Energy gap
- RhZr₂: 0 eV
- OV₃Zr₃: 0 eV
- ZrW₂O₈: 4.0 eV
- SnZr0.58Ti0.42Se3: 0.78 eV